ZnDy2S4 has a band gap of around 3.1 eV. Dy2Mo2O7 is a narrow-gap material whose band gap is about 0.17 eV. Dy3GaS6 possesses a band gap of around 2.8 eV. What is the band gap of DyOBr? It is about 5.41 eV. CsZnDyTe3 has a band gap of 2.12 eV. The conduction band of Dy2O3 lies about 5.0 eV above its valence band.